| Crystal | $E_g$ (eV) |
|---|---|
| MgSn(OH)₆ | 4.09 |
| holmium ferrite | 2.07 |
| lanthanum oxide (La₂O₃) | 6.0 |
| CuGa0.3Al0.7O2 | 2.1 |
| gadolinium(III) oxide (Gd₂O₃) | 5.3 |
| Ca₃Mn₂O₇ | 1.29 |